Experimental results

Ni0.6Cu0.4Fe2O4 (Fd-3m) | measured | unit cell a = 8.352 Å